What is the forbidden gap of Eu3In2P4? It is around 0.5 eV. Eg(dieuropium trioxide) = 4.3 eV. ErV2BiO8 possesses a forbidden gap of 2.63 eV. EuErCuSe3 possesses a forbidden gap of about 1.79 eV.